[measured] Fe2GeO4 (Fd-3m): highest zone-centre phonon = 756 cm⁻¹
[measured] MnSi (P213, 288 K): highest zone-centre phonon = 447 cm⁻¹
[measured] Sr2RuO4 (I4/mmm, Ruddlesden-Popper n=1): highest zone-centre phonon = 670 cm⁻¹
[measured] Fe2O3 (R-3c, powder, corundum-type alpha): highest zone-centre phonon = 610 cm⁻¹
[measured] Ba2NaIO6 (Fm-3m, powder): highest zone-centre phonon = 717 cm⁻¹
[measured] Cd3As2 (I41/acd, alpha, tetragonal): highest zone-centre phonon = 220 cm⁻¹
[measured] CaIr0.5Rh0.5O3 (Cmcm): highest zone-centre phonon = 648 cm⁻¹
[measured] Ni3S2 (R32, film): highest zone-centre phonon = 350 cm⁻¹
[measured] FePSe3 (R-3, 295 K): highest zone-centre phonon = 506 cm⁻¹
[measured] KBrF4 (I4/mcm): highest zone-centre phonon = 530 cm⁻¹
[measured] Co2CuO4 (Fd-3m): highest zone-centre phonon = 681 cm⁻¹
[measured] LiLaNb2O7 (I4/mmm, powder): highest zone-centre phonon = 943 cm⁻¹